Laboratory data

composition	unit cell (lab-measured)
GaNb4Se8 (F-43m, lacunar spinel, high-temperature cubic, 70 K)	a = 10.414 Å
BH7C5NClO2 (Pc, 90 K)	10.33 Å³ per atom